Reported measurements

formula & method & band gap [eV] \\
\hline
CdCu2GeSe4 (I-42m, 300 K) & experiment & 1.29 \\